| Compound | Gap (eV) |
|---|---|
| UPS | 0 |
| Hg3S2Cl2 | 2.56 |
| CuGaS2 | 2.43 |
| Nd4InSbS9 | 2.12 |
| AgYSiS4 | 3.18 |
| Hg4BiS2Cl5 | 2.52 |